Reported measurements

| compound | positron lifetime [ps], lab-measured |
|---|---|
| Zn (P63/mmc, on an annealed single crystal) | 149 |
| Be (P63/mmc) | 137 |